Experimental results

When Yb2In (Pnma, down to 5 K, by magnetisation measurements) is measured, the magnetic order is none.
When FeB (Pnma, by magnetometry, on a polycrystal) is measured, the magnetic order is ferromagnetic.
When YNi2B2C (I4/mmm, in the normal state, by NMR and magnetic susceptibility, on single crystals) is measured, the magnetic order is none.
When EuInPd (Pnma, at 5 K, by magnetisation measurements) is measured, the magnetic order is antiferromagnetic.